compound, source, value [cm-1 per unit x]
"GaN (P63mc, film): Approximate rate at which the A1(LO) phonon frequency of GaN1-xPx falls with P fraction x, for x below 0.03 (positive means softening); it includes both alloying and film strain", measured, 268